Reported measurements

Researchers measured Sc1.836Y0.054Fe0.046Zr0.035Mn0.011Ca0.004Mg0.003Yb0.002Hf0.002Si1.967Al0.055O7 (C2/m) and found that its unit cell is a = 6.527 Å, b = 8.507 Å, c = 4.691 Å.
When Fe0.76Mn0.24Pt (P4/mmm, 45 nm) is measured, the unit cell is c = 3.742 Å.
When Ca2SiO4 (P21/c) is measured, the unit cell is 12.38 Å³ per atom.
When Fe2TiS4 (C2/m, powder, monoclinic Cr3S4 type, I2/m setting) is measured, the unit cell is a = 5.969 Å, b = 3.426 Å, c = 11.269 Å.
When SrCo1.4Ni0.6As2 (I4/mmm) is measured, the unit cell is a = 4.005 Å, c = 11.42 Å.
Researchers measured BaZn2Si2O7 (Cmc21) and found that its unit cell is a = 13.027 Å, b = 7.62 Å, c = 6.737 Å, 13.93 Å³ per atom.
Researchers measured NaMgBi (P4/nmm, 298 K) and found that its unit cell is a = 4.712 Å.
When H8C6NO2F (P212121, 150 K) is measured, the unit cell is a = 6.749 Å, b = 9.388 Å, c = 9.409 Å, 8.28 Å³ per atom.
Researchers measured MgCoV4O8 (Fd-3m) and found that its unit cell is a = 8.394 Å.
When Na3MnF6 (P21/c) is measured, the unit cell is 12.55 Å³ per atom.
When Ho2Ni1.78In (P4/mbm, 1.6 K) is measured, the unit cell is a = 7.328 Å, c = 3.608 Å.
When WSe2 (P63/mmc) is measured, the unit cell is a = 3.277 Å, c = 12.947 Å.
When Th2Fe17C0.6 (R-3m) is measured, the unit cell is a = 8.637 Å, c = 12.495 Å.
Researchers measured Cs2TiCu2Se4 (P42/mcm, 153 K) and found that its unit cell is a = 5.852 Å, c = 14.234 Å, 27.08 Å³ per atom.
When Ge0.89Sn0.11 (Fd-3m, diamond cubic) is measured, the unit cell is a = 5.761 Å.
When H5CNCl (P21/c, 100 K) is measured, the unit cell is 9.33 Å³ per atom.